| Compound | Band-gap energy (eV) |
|---|---|
| rubidium molybdenyl iodate (RbMoO3(IO3)) | 3.1 |
| Ge0.969Ga0.026Mo0.005O2 | 4.6 |
| Pb2VO2(SeO3)2Cl | 2.41 |
| Al4SiO8 | 7.7 |
| strontium indate (SrIn2O4) | 3.6 |
| lithium metaborate (LiBO2) | 7.56 |